Laboratory data

## CsMnAs (P4/nmm, powder, for Mn, 10 K)
Lab-measured results
ordered moment: 4.07 μB

## BaV2Ni2O8 (R-3, at 8 K, by neutron diffraction, on a powder, for Ni)
Lab-measured results
ordered moment: 1.55 μB

## Nd3RuO7 (P21/m, powder, low-temperature monoclinic, for Ru, 1.5 K)
Lab-measured results
ordered moment: 2.67 μB

## As2PdU (P4/nmm, at 8.7 K, by neutron diffraction, for U)
Lab-measured results
ordered moment: 1.69 μB

## PrSi (Pnma, powder, for Pr, 4.2 K)
Lab-measured results
ordered moment: 2.8 μB

## NiBiO3 (P-1, powder, for Ni, 5 K)
Lab-measured results
ordered moment: 1.76 μB

## Ba4Mn3O10 (Cmce, powder, orthorhombic, zigzag chains of face-sharing trimers, for Mn)
Lab-measured results
ordered moment: 2.23 μB

## MnGe (P213, B20 cubic, for Mn, 10 K)
Lab-measured results
ordered moment: 1.83 μB

## TbAs (Fm-3m, at a low temperature, by neutron diffraction, for Tb)
Lab-measured results
ordered moment: 7.7 μB

## Fe4N (Pm-3m, film, cubic antiperovskite, for Fe)
Lab-measured results
ordered moment: 2.1 μB

## Ba2YbRuO6 (Fm-3m, powder, for Ru, 10 K)
Lab-measured results
ordered moment: 2.57 μB

## K(CoSe)2 (I4/mmm, give or take 0.1, at 3.5 K, by neutron diffraction, on a powder, for Co)
Lab-measured results
ordered moment: 0.6 μB

## FePd (Fm-3m, for Fe)
Lab-measured results
ordered moment: 2.95 μB

## UGa5Ni (P4/mmm, at 4 K, by neutron diffraction, for U)
Lab-measured results
ordered moment: 0.87 μB

## PuSb (Fm-3m, at a low temperature, by neutron diffraction, on a single crystal, for Pu)
Lab-measured results
ordered moment: 0.75 μB

## Sr2NiMoO6 (I4/m, powder, for Ni, 2 K)
Lab-measured results
ordered moment: 1.92 μB

## Sr2YRuO6 (P21/c, powder, for Ru)
Lab-measured results
ordered moment: 1.96 μB

## Cu0.95MnAs (Pnma, orthorhombic, for Mn, 150 K)
Lab-measured results
ordered moment: 4 μB

## NpSb (Fm-3m, polycrystal, for Np)
Lab-measured results
ordered moment: 2.5 μB

## La0.97Bi0.03Co1.9As2 (I4/mmm, doped, ThCr2Si2 type, for Co, 1.8 K)
Lab-measured results
ordered moment: 0.59 μB

## NaMnP (P4/nmm, at 15 K, by neutron diffraction, for Mn)
Lab-measured results
ordered moment: 3.63 μB

## Cu2V2O7 (Fdd2, for Cu)
Lab-measured results
ordered moment: 0.93 μB

## Fe3N1.098 (P6322, for Fe)
Lab-measured results
ordered moment: 1.8 μB

## La4LiMnO8 (I4/mmm, for Mn, 2 K)
Lab-measured results
ordered moment: 3.61 μB